LN is a wide-gap material. Its band gap is 4.0 eV.

Eg(NbS3 (P21/m)) = 0.38 eV.

The band gap is 3.7 eV in potassium triniobate (KNb3O8), against 2.3 eV in Nb2SnO6.